Lead chloride (PbCl2) is characterized by a gap of 4.88 eV.

For CsPb2Cl3.57Br1.43, the gap is 4.1 eV.

La2PbSe4 is known to have a gap of 1.26 eV.

What is the gap of Pb2Pd? It has none, as it is a metal.

Cs4PbCl6 (Eg = 4.37 eV) is a wide-gap material.

Consider V2PbO6, which has a gap of approximately 2.6 eV.

Consider Pb0.83Sn0.17Se, which has a gap of 0.11 eV.

Pb3Sb8S15 possesses a gap of 1.6 eV.

CsPbBrCl2 (Eg = 2.88 eV) is a semiconductor.

PbGa2GeS6 has a 2.37 eV gap.